Reported measurements

## Nb2Cu3O8 (P-1, induced by helicoidal magnetic order in a otherwise centrosymmetric crystal, at 10 K, from the pyroelectric current)
Lab-measured results
electric polarisation: 0.0018 μC/cm²